Reported measurements

In the laboratory, ZrMnP (Pnma, roughly, in size, the intrinsic part, by scaling of the Hall resistivity, on a single crystal) shows an anomalous hall conductivity of 900 S/cm.